CeRh3B2 has a bandgap of 0 eV. It is a metal.

Rh3La7 has a bandgap of 0 eV. It is a metal.

RhTh is a metal, with no bandgap.

What is the bandgap of B4Rh4Th? It has none, as it is a metal.